Measured properties

## Er4CdPd (F-43m, powder)
Measured results
unit cell: a = 13.527 Å